The accepted value for the band gap of Li2ZnGeS4 is 4.07 eV. Li2In2GeSe6 is a semiconductor with a band gap of 2.3 eV. What is the band gap of Fe2GeS4? It is 1.36 eV. CeCoGe3 is a metallic conductor, and has no band gap. What is the band gap of HfGe? It has none, as it is a metal. MnGeN2 is a semiconductor with a band gap of approximately 2.5 eV. How wide is the band gap in Co2Ge3Te3? It's approximately 0.77 eV. Gd2SiO5 has a wider band gap (5.95 eV) than GdNbO4 (4.93 eV). The band gap of GdTe is 0 eV, as it is metallic.